Experimental results

formula	unit cell (lab-measured)
Nd4Au2O9 (Pbcn)	a = 11.938 Å, b = 6.126 Å, c = 11.928 Å, 14.54 Å³ per atom
USi2Ir2 (P4/nmm)	a = 4.076 Å, c = 9.783 Å, 16.25 Å³ per atom
AgAsPbS3 (P21/c)	22.90 Å³ per atom
LaPd3 (Pm-3m)	a = 4.228 Å, 18.89 Å³ per atom
C16H14FeSe2 (P1, 293 K)	11.29 Å³ per atom
C3H9O3N2 (P21/c, 295 K)	8.77 Å³ per atom
HoTe3 (Cmcm)	a = 4.299 Å, b = 25.393 Å, c = 4.302 Å
ZrMo2 (Fd-3m)	a = 7.548 Å, 17.92 Å³ per atom
H24PdN8Cl2 (P21/c, 123 K)	9.56 Å³ per atom
C6H2Cl4 (P21/c, 173 K)	a = 3.796 Å, b = 10.518 Å
K2Cr4O13 (Pc, 173 K)	15.71 Å³ per atom
LiInSe2 (Pna21, powder)	b = 8.425 Å
CaCu3Ru4O12 (Im-3, powder, 295 K)	a = 7.421 Å
BaGa2 (P6/mmm, powder)	a = 4.432 Å, c = 5.082 Å
Ho5Ni2In4 (Pbam, powder, 300 K)	b = 17.782 Å
Cs4CaMg3F12 (R-3m, 293 K)	a = 6.22 Å, c = 29.812 Å, 16.65 Å³ per atom
InTeO3F (P21/c)	b = 5.387 Å
Ag3As0.647Sb0.353S3 (R3c, 299 K)	a = 10.891 Å, c = 8.715 Å
BaAl2Si2O8 (P21/c, paracelsian-I, monoclinic, P21/c setting, 300 K)	a = 8.576 Å, b = 9.573 Å, c = 9.068 Å
Co (P63/mmc)	a = 2.507 Å, c = 4.069 Å
C9H28I7N3Pb2 (Cc, 293 K)	15.42 Å³ per atom
S8O (Pca21)	a = 13.197 Å, b = 7.973 Å, c = 8.096 Å, 23.66 Å³ per atom
U2Fe21B6 (Fm-3m)	a = 10.766 Å
NiH2C2N4 (Pnnm, 293 K)	a = 6.457 Å, b = 8.768 Å, c = 3.23 Å, 10.16 Å³ per atom
CoSbS (Pbca, powder, orthorhombic Pbca)	a = 5.836 Å, b = 5.95 Å, c = 11.656 Å
TmGa0.32Si1.50 (Imma, 120 K)	a = 3.928 Å, b = 3.996 Å, c = 13.308 Å
ZrF4 (P21/c, 293 K)	a = 5.554 Å, b = 5.639 Å, c = 7.973 Å
AgH3C3SN2O3 (P21/c, 298 K)	11.23 Å³ per atom
NiBr2C8H8N4 (I4/mmm, powder, tetragonal layered, 298 K)	a = 7.06 Å, c = 11.312 Å
TcBi3O8 (P213, 295 K)	a = 11.587 Å, 16.20 Å³ per atom
Dy4CdIr (F-43m, powder)	a = 13.544 Å
Na3VH6O7 (R3, 298 K)	a = 8.51 Å, c = 7.788 Å